Table 3. Gap of some solids
Material	$E_g$ (eV)
Li3Ge3Se6	2.08
Li0.2Zn0.8Ge1.2Ga0.8N3	3.16
lithium manganate (LiMn2O4)	1.2
LiTa3(Bi2O7)2	3.5
dilithium peroxide (Li2O2)	3.0
lithium iodide	6.1